For zinc iodate (Zn(IO3)2), the band gap is approximately 3.9 eV. Silver tetraiodobismuthate has a band gap of around 1.72 eV.